LaFe0.5Mo0.5O3
Bandgap: 2.03 eV

La0.75Y0.25
Bandgap: 0 eV

LaH₂
Bandgap: 0 eV

LaGaO₃
Bandgap: 4.4 eV

La0.92Bi1.08S3
Bandgap: 0.98 eV

Ba₂La₂Zn(WO₆)₂
Bandgap: 3.75 eV

Sr0.95La0.05TiO3
Bandgap: 3.02 eV

La₂NiO₄
Bandgap: 4.0 eV

Sr0.93La0.07TiO3
Bandgap: 3.15 eV

Al₂La
Bandgap: 0 eV